Bi₂Pb
Band gap: 0 eV

PbGa₂S₄
Band gap: 2.38 eV

PbSbO₂Br
Band gap: 2.67 eV

PbSeO₄
Band gap: 4.3 eV

LaPb₃
Band gap: 0 eV

RbPb₂Br₄I
Band gap: 2.94 eV